| Compound | E_g (eV) |
|---|---|
| Cd0.95Be0.05Te | 1.64 |
| Be13Eu | 0 |
| Be2SiO4 | 8.5 |
| RbBe2BO3F2 | 8.18 |
| BeTe | 2.8 |
| BeGeN2 | 4.9 |